Nb₂O₅ is characterized by a forbidden gap of 3.4 eV.

What is the forbidden gap of Ti₂Nb? It has none, as it is a metal.

NbPS has a forbidden gap of 0 eV. It is a metal.

Ti₇₀Nb₃₀ is metallic, so its forbidden gap is 0 eV.

For Nb₃Tl, the forbidden gap is zero.

Nb₂Sn₂O₇ possesses a forbidden gap of 2.3 eV.

Consider Sr₂YNbO₆, which has a forbidden gap of approximately 3.9 eV.

Nb₃B₂ is a metal ($E_g$ = 0 eV).

Nb₅Sb₄ has no forbidden gap: it is a metal.

Nb₃In has no forbidden gap: it is a metal.